| Compound | Band gap (eV) |
|---|---|
| CeSF | 2.08 |
| KCuCe2S6 | 1.8 |
| CaCe2S4 | 2.15 |
| CeMo2Si2C | 0 |
| CePd2Si2 | 0 |
| CeSi2 | 0 |